Cd0.95Mn0.05Te is a semiconductor with a bandgap of 1.66 eV.

It takes 1.6 eV to lift an electron across the bandgap of cadmium thiochromite (CdCr2S4).

What is the bandgap of K2Cd(SeO3)2? It is 4.77 eV.

Take the bandgap of Cd2GaAgS4 to be 2.28 eV.

Cadmium diarsenide exhibits a bandgap of 1.0 eV.

What is the bandgap of Pb0.9Cd0.1I2? It is 2.4 eV.

With a bandgap of around 4.7 eV, Ca2GdSbO6 is a wide-gap material.

Consider ZnCaOS, which has a bandgap of approximately 3.7 eV.

Calcium tantalum oxynitride (CaTaO2N) is a semiconductor whose bandgap is around 2.4 eV.

CaMg1.42Zn0.58N2 possesses a bandgap of approximately 2.8 eV.